BiSeI and CsSnI₂Br have forbidden gaps of 1.32 and 1.4 eV, respectively. The conduction band of Sn2SbS1.5Se0.5I3 lies 1.55 eV above its valence band. AuTeI is a semiconductor. Its forbidden gap is approximately 0.9 eV.